| Crystal | Bandgap (eV) |
|---|---|
| NaV₂O₅ | 0.9 |
| DyOBr | 5.41 |
| Li₂B₄O₇ | 10.1 |
| CaSnO₃ | 4.4 |
| PbSeO₄ | 4.3 |
| DyNbO₄ | 4.93 |
| La₂Ti₂O₇ | 3.8 |
| SmOCl | 4.74 |
| Dy₂O₃ | 5.0 |
| HoFeO₃ | 2.07 |